Laboratory data

GaTe (C2/m, film, 27 nm, free-exciton peak in time-resolved micro-photoluminescence, 10 K) | lab-measured | band gap 1.76 eV
Sr2FeTaO6 (Pnma, diffuse reflectance) | lab-measured | band gap 2.08 eV
BaZr0.999Bi0.001O3 (Pm-3m, diffuse reflectance) | lab-measured | band gap 4.9 eV
In0.26Ga0.74P (F-43m) | lab-measured | band gap 2.19 eV
NbO2 (I41/a, film, 20 nm, distorted rutile (low-temperature tetragonal), FTIR reflectance and transmittance) | lab-measured | band gap 0.57 eV
Bi1.1Sb0.9Te2S (R-3m, ARPES) | lab-measured | band gap 0.36 eV
Sn0.06Ge0.94Se (Pnma, nanostructure, diffuse reflectance) | lab-measured | band gap 1.19 eV
Zn3As2 (I41/acd) | lab-measured | band gap 1.0 eV
LaCuTeO (P4/nmm, powder, diffuse reflectance, 293 K) | lab-measured | band gap 2.29 eV
BaCu2S2 (Pnma, film) | lab-measured | band gap 2.47 eV
Ge0.30Sn0.70S (Pnma, nanostructure, diffuse reflectance) | lab-measured | band gap 1.29 eV
BaCu2SnSe4 (Ama2, powder) | lab-measured | band gap 1.72 eV
Al0.507Ga0.493N (P63mc, wurtzite (hexagonal), spectroscopic transmittance/reflectance) | lab-measured | band gap 4.43 eV
Zn0.13Cd0.87Te (F-43m, film, exciton photoluminescence plus binding energy, 4.5 K) | lab-measured | band gap 1.67 eV
SrTaNO2 (I4/mcm, film, 200 nm, transmittance and reflectance) | lab-measured | band gap 2.4 eV
Si (Fd-3m, film, 1.9 nm, (001) face, synchrotron UPS (valence edge) with X-ray absorption in fluorescence yield (conduction edge)) | lab-measured | band gap 1.62 eV
Cs3AuP2Se8 (Cc, powder, diffuse reflectance absorption edge, 295 K) | lab-measured | band gap 2.24 eV
Co(SiP)3 (P21, powder, diffuse reflectance) | lab-measured | band gap 1.46 eV
NaBi(WO4)2 (I41/a, optical transmission, 10 K) | lab-measured | band gap 3.6 eV
BaTaNO2 (Pm-3m, diffuse reflectance) | lab-measured | band gap 1.87 eV
BaHgSe2 (Pmc21, optical diffuse reflectance spectroscopy) | lab-measured | band gap 1.56 eV
CdSe (P63mc, film, wurtzite (hexagonal), optical absorption) | lab-measured | band gap 1.8 eV
BaLi2SnS4 (I-42m, powder) | lab-measured | band gap 3.07 eV
BiSeI (Pnma, experimental value quoted from Springer Materials) | lab-measured | band gap 1.3 eV
Te2V2O9 (Fdd2, absorption edge (transmission cutoff)) | lab-measured | band gap 2.0 eV
Zn0.86Mg0.14O (P63mc, quoted) | lab-measured | band gap 3.63 eV
Ga2O3 (C2/m, film, monoclinic beta) | lab-measured | band gap 4.92 eV
Cd0.83Zn0.17O (Fm-3m, film, ARPES) | lab-measured | band gap 1.09 eV
SnGe7 (Fd-3m, micro-photoluminescence peak of the direct band-edge emission, 295 K) | lab-measured | band gap 0.44 eV
Ga0.94Co0.06N (P63mc, doped, wurtzite, photoluminescence, 300 K) | lab-measured | band gap 3.36 eV
TiO2 (I41/amd, powder, anatase, UV-vis diffuse reflectance) | lab-measured | band gap 3.25 eV
SrGeSe2O (P212121, UV-vis diffuse reflectance) | lab-measured | band gap 3.16 eV